| Material | Bandgap (eV) |
|---|---|
| LaTmS3 | 1.6 |
| La4InSbS9 | 2.07 |
| LaOCuS | 3.1 |
| La2O3 | 6.0 |
| La4FeSb2S10 | 1.0 |
| LaNb3O9 | 3.22 |
| Li2B4O7 | 10.1 |
| Li2PdO3 | 2.29 |
| LiNiPO4 | 5.1 |
| Li0.5Zn0.5Ge1.5Ga0.5N3 | 3.27 |